## HgS (P3221, powder): Equilibrium temperature of the structural transition between cinnabar (stable below) and zinc-blende HgS (metacinnabar, stable above), for stoichiometric HgS in contact with liquid mercury (uncertainty 2 degrees)
Measured results
value: 345 degrees C

## BaTiO3 (Pm-3m): Ferroelectric Curie temperature (cubic paraelectric above, tetragonal ferroelectric below) of BaTiO3 with 1.3% of the Ti replaced by Zr; it falls as Zr is added
Measured results
value: 129.3 degrees C